Values from experiment

composition, source, value [1e-3 muB^-2]
CoS2 (Pa-3): Magnetovolume coupling constant (relative volume change on ferromagnetic ordering per squared Co moment; positive means expansion): upper end of the reported range of 1e-3 to 2e-3 per muB^2, measured, 2